Table 1. Band gap of some solids
Material	$E_g$ (eV)
Se (hexagonal)	1.8
TlSbSe2	0.82
Pb4SeBr6	1.6
GaV4Se8	0.17
CuSe3Br	2.0
KGaGeSe4	2.32